InMo6Se8 is a metal, with no band gap. YPtIn has a band gap of 0 eV. It is a metal. Consider In0.8Ga1.2HgSe4, which has a band gap of 1.89 eV. Cadmium indium sulfide has a band gap of around 2.28 eV. The band gap is 1.8 eV in InSb2S4Cl, against 1.25 eV in indium monoselenide (InSe).